NH4Be2BO3F2 is an insulator. Its band gap is 8.12 eV. C10H4N4S4 has a 2.61 eV band gap.